| Compound | Band gap (eV) |
|---|---|
| Ca3Mn2O7 | 1.29 |
| Mo8P5 | 0 |
| dimolybdenum nitride (Mo2N) | 0 |
| Mo6I2S6 | 0 |
| Mo0.5Ru0.5 | 0 |
| Ga2Mo2C | 0 |
| HoMo6Se8 | 0 |
| MoC0.5 | 0 |
| GaMo3 | 0 |
| zinc molybdate | 3.22 |